The band gap of SrHgGeSe₄ is 2.42 eV.

HgIn₂S₄ has a band gap of around 2.0 eV.

What is the band gap of CdHgC₄(SN)₄? It is 3.27 eV.

Hg₃Te₂I₂ has a 1.93 eV band gap.

The band gap of In1.2Ga0.8HgSe4 is 1.79 eV.

It takes about 2.22 eV to lift an electron across the band gap of Hg₃Se₂Br₂.